With a band gap of 0.6 eV, silver bismuth diselenide (AgBiSe2) is a semiconductor.

Silver bismuth tetraiodide has a 1.72 eV band gap.

The accepted value for the band gap of BiCuTeO is 0.4 eV.

The band gap of Bi2TeSe2 is approximately 0.25 eV.

Bismuth oxide bromide has a 2.75 eV band gap.

Nb3Bi is metallic, so its band gap is 0 eV.